Cs4GeP4Se12
Band gap: 2.0 eV

Pb0.94Ge0.06Se
Band gap: 0.28 eV

Cs4GeP4S12
Band gap: 3.1 eV

Yb3In3Ge2Au
Band gap: 0 eV

Ge7Ir3
Band gap: 0 eV

GST225 (Ge2Sb2Te5)
Band gap: 0.5 eV